compound, source, value [Ga atoms per formula unit]
"SnTe (Fm-3m, powder): Solubility limit of Ga on the Sn site: the highest nominal x at which Sn1.03-xGaxTe stays single-phase rock salt, its lattice constant falling linearly with x up to there; GaTe precipitates at higher x", measured, 0.05
"Cu2GeSe3 (Imm2, polycrystal): Ga fraction x on the Ge site of Cu2GaxGe1-xSe3 at which a cation-disordered cubic (F-43m) polymorph shows clearly beside the orthorhombic Imm2 phase in room-temperature powder X-ray diffraction (samples at x = 0, 0.01, 0.03, 0.05, 0.07 and 0.1)", measured, 0.07